Bandgap
- CuBiSCl2: 1.44 eV
- Cs3Sb0.26Bi1.74Cl9: 2.95 eV
- LiMgBi: 0.4 eV
- BiSeI: 1.32 eV
- Li3Bi: 0.7 eV
- MgBi2O6: 1.8 eV